UNi2
Band-gap energy: 0 eV

UAl2
Band-gap energy: 0 eV

Cs2UCl6
Band-gap energy: 3.17 eV

UGe2
Band-gap energy: 0 eV